| Crystal | Eg (eV) |
|---|---|
| Cs₂In₂Cl₆ | 3.0 |
| K₂SbF₂Cl₃ | 4.01 |
| NaBi₃O₄Cl₂ | 3.04 |
| BiTeCl | 0.7 |
| CuSe₂Cl | 1.45 |
| NiCl₂ | 4.7 |